Another example is NaBiMoWO₈, with a band gap of approximately 3.24 eV. BaIn₂O₄ exhibits a band gap of about 2.8 eV. LaVO₄ possesses a band gap of about 3.5 eV. What is the band gap of CeScO₃? It is 2.91 eV. Bi₂Zr₂O₇'s band gap is approximately 2.27 eV. Bi₆Fe₂Ti₃O₁₈ is characterized by a band gap of approximately 2.5 eV. The accepted value for the band gap of TeO₂ is 3.8 eV. PbTa₂V₂O₁₁ is known to have a band gap of 2.24 eV. HoNbO₄'s band gap is 4.93 eV. How wide is the band gap in Bi₂GaNbO₇? It's 2.75 eV.